Take the bandgap of NH4H2PO4 to be about 6.8 eV.

Ni3(PO4)2's bandgap is 4.74 eV.

CrO3 has a 2.0 eV bandgap.

What is the bandgap of WO3? It is 2.7 eV.